Dy2Ti2O7 (Fd-3m, cubic pyrochlore, 142 K) | lab-measured | unit cell a = 10.116 Å
AgNiO2 (P63/mmc, powder) | lab-measured | unit cell a = 2.937 Å, c = 12.237 Å
MgH2Cl2O (Pnma, powder) | lab-measured | unit cell a = 8.899 Å, b = 3.634 Å, c = 11.398 Å
K0.7Na0.3MgF3 (Pm-3m, 293 K) | lab-measured | unit cell a = 3.966 Å
ZnS (P3m1) | lab-measured | unit cell a = 3.82 Å, c = 62.6 Å, 19.78 Å³ per atom
Nd2Zr2O7 (Fd-3m, powder, cubic pyrochlore, 300 K) | lab-measured | unit cell a = 10.651 Å
Cs4Sn2Au7 (R-3m) | lab-measured | unit cell a = 6.844 Å, c = 29.233 Å
C7H4NO4 (P-1, 296 K) | lab-measured | unit cell 10.32 Å³ per atom
Mg3Rh (P63cm) | lab-measured | unit cell a = 7.905 Å, c = 8.256 Å, 18.62 Å³ per atom
Ba0.3Eu0.7TiO3 (Pm-3m, 97% dense, 295 K) | lab-measured | unit cell a = 3.926 Å
Fe2P3H3O9 (P63/m, 293 K) | lab-measured | unit cell a = 8.02 Å, c = 7.37 Å, 12.07 Å³ per atom
Na2B10H10C2N2O17 (C2/c, 293 K) | lab-measured | unit cell 8.81 Å³ per atom
BaGe6 (Cmcm, powder, 293 K) | lab-measured | unit cell a = 4.769 Å, b = 10.777 Å, c = 12.385 Å
BaNdGaO4 (P212121) | lab-measured | unit cell a = 5.854 Å, b = 7.137 Å, c = 9.951 Å, 14.85 Å³ per atom
H5C6S4N (P21/c, 295 K) | lab-measured | unit cell 14.33 Å³ per atom
TlCl (Pm-3m) | lab-measured | unit cell a = 3.84 Å